Laboratory data

Experiment gives Kr (Fm-3m) a static permittivity of 1.88.